Measured properties

compound, source, electron affinity [eV]
NaBr (Fm-3m), measured, 0.4
"ZnO (P63mc, (10-10) face)", measured, 4.6
InAs (F-43m), measured, 4.9
GeSe (Pnma), measured, 4.27